YRu2B2C is metallic, so its band gap is 0 eV.

LaRu2P2 is a metallic conductor, and has no band gap.

The band gap in RuGa2 amounts to around 0.42 eV.

For Ru2Zr, the band gap is zero.

Rh3Bi14 is a metal (Eg = 0 eV).

Ti2Rh is metallic, so its band gap is 0 eV.

C2RhU2 is a metal (Eg = 0 eV).

The band gap of Ce7Rh3 is 0 eV, as it is metallic.

How wide is the band gap in Rh2O3 (I)? It's approximately 1.4 eV.

Rh2P is a metal (Eg = 0 eV).